Reported measurements

In the laboratory, CuO (C2/c, for Cu) shows an ordered moment of 0.64 μB.